By experiment, one obtains for Ti1.015S2 (P-3m1, 98.1% dense) a nanoindentation hardness of 0.9 GPa.
By experiment, one obtains for LuMnO3 (P63cm) a nanoindentation hardness of 11.85 GPa.
By experiment, one obtains for LaSn3 (Pm-3m) a nanoindentation hardness of 1.04 GPa.
By experiment, one obtains for Ni0.8Cr0.2 (Fm-3m, (100) face) a nanoindentation hardness of 1.65 GPa.
Measurements on Cr3Si (Pm-3n, (110) face, load 0.015 N) yield a nanoindentation hardness of 20.3 GPa.
By experiment, one obtains for UB4 (P4/mbm, polycrystal, load 0.015 N) a nanoindentation hardness of 28.4 GPa.
Measurements on LaFeSi (P4/nmm, polycrystal) yield a nanoindentation hardness of 12.5 GPa.
Measurements on BaNb2Bi2O9 (I4/mmm, polycrystal, 96% dense) yield a nanoindentation hardness of 9.19 GPa.
Measurements on Ti0.76V0.24C (Fm-3m, load 0.006 N) yield a nanoindentation hardness of 32.3 GPa.
Measurements on Ta0.52Al0.48B2.29 (P6/mmm, film) yield a nanoindentation hardness of 31.3 GPa.
By experiment, one obtains for Cr3Si (Pm-3n, (111) face, load 0.015 N) a nanoindentation hardness of 21.6 GPa.
Measurements on LaB6 (Pm-3m) yield a nanoindentation hardness of 28 GPa.
Measurements on Al2SiO5 (P-1) yield a nanoindentation hardness of 18 GPa.
Measurements on HfC (Fm-3m, polycrystal) yield a nanoindentation hardness of 31.5 GPa.
By experiment, one obtains for LiCoO2 (R-3m, polycrystal, 95% dense) a nanoindentation hardness of 8.2 GPa.
By experiment, one obtains for TiNb2O7 (C2/m) a nanoindentation hardness of 8.7 GPa.
By experiment, one obtains for HfN (Fm-3m, polycrystal, 99.75% dense) a nanoindentation hardness of 26.6 GPa.
Measurements on Ta0.15Ti0.85C (Fm-3m, load 0.006 N) yield a nanoindentation hardness of 29.5 GPa.
Measurements on Au0.5Ni0.5Sn4 (Aea2) yield a nanoindentation hardness of 1.8 GPa.
By experiment, one obtains for Zr2Ni (I4/mcm, polycrystal) a nanoindentation hardness of 5.56 GPa.
By experiment, one obtains for NbN (Fm-3m, film) a nanoindentation hardness of 25 GPa.
Measurements on Al2O3 (R-3c, polycrystal, load 0.015 N) yield a nanoindentation hardness of 31 GPa.
By experiment, one obtains for GaN (F-43m, film) a nanoindentation hardness of 22 GPa.
By experiment, one obtains for HfC (Fm-3m, polycrystal, 99.33% dense) a nanoindentation hardness of 32.2 GPa.